Some typical values of the band gap are 0.76 eV for SnSe0.9Te0.1, 2.46 eV for BaZnGeSe₄, 2.28 eV for Cd₂P₂Se₆, 0.71 eV for CuInSnSe₄, 0 eV for InMo₃Se₃, 1.35 eV for YbSe, 0.35 eV for GePb₄Se₅, 2.0 eV for Eu₃Ag₂Ge₂Se₈, 1.28 eV for Tl₂HgGeSe₄ and 5.27 eV for Ge(SeO₃)₂.